Laboratory data

formula	Néel temperature (experimental) [K]
TlFeO3 (Pnma, by magnetic measurements)	560
NiNpSn (Pnma, of the Np moments, for Np)	37
CeAgAs2 (Pbcm, the upper of two transitions, by magnetic susceptibility, on a single crystal)	6
UAs (Fm-3m, from the heat capacity)	122.8
FeSO4F (C2/c, by magnetic susceptibility)	100
Mo3Si4Tb2 (P21/c, of the Tb moments, from the magnetic susceptibility, on a polycrystal, for Tb)	19
TbTaO4 (C2/c, by heat capacity and magnetic susceptibility, on a polycrystal)	2.25
CeZn11 (I41/amd, roughly, by magnetisation, resistivity and heat capacity, on a single crystal)	2
Ba3Cu2Cl2O4 (Pmma, roughly, by magnetisation measurements)	20
Sc2MnS4 (Fd-3m, roughly)	2.3
NiPS3 (C2/m, by resonant x-ray diffraction, on a single crystal)	155.5
CsVBr3 (P63/mmc, by neutron scattering)	20.4
MnReO4 (P2/c, by SQUID magnetometry)	275
Ce2RuZn4 (P4/nmm, of the Ce moments, by specific heat, on a polycrystal, for Ce)	2
Sm3Ge13Ru4 (Pm-3n, roughly, of the Sm moments, by heat capacity, on a polycrystal, for Sm)	5
NpTe (Fm-3m, by susceptibility and Mössbauer spectroscopy)	41